Some typical values of the band gap are 1.55 eV for tricalcium dinitride, 0 eV for CaLiAu, 2.94 eV for dicalcium lead tetraoxide and 0.46 eV for dicalcium plumbide (Ca2Pb).